Si0.096Ge0.882Sn0.022 is a semiconductor whose energy gap is 0.74 eV.

SnS1.25Se0.75 and SrHgSnS4 have energy gaps of 1.71 and 2.72 eV, respectively.

Na2BaSnS4 (Eg = 3.27 eV) is a wide-gap material.